What is the bandgap of C₃₀H₃₈N₂O₂S₂? It is about 2.52 eV.

The valence and conduction bands of OsS₂ are separated by about 2.0 eV.

How wide is the bandgap in NaBa₄Ge₃S₁₀Cl? It's around 3.49 eV.

For PrMo₆S₈, the bandgap is zero.